Ag₃CuS₂ is characterized by a band gap of approximately 1.05 eV.

What is the band gap of lead sulfide? It is 0.41 eV.

HfSiS is metallic, so its band gap is 0 eV.

For ytterbium(III) sulfide, E_g = 2.38 eV.

Consider Cu₃ScS₃, which has a band gap of 1.86 eV.

PbTe0.55Se0.35S0.1 is a narrow-gap material with a band gap of approximately 0.32 eV.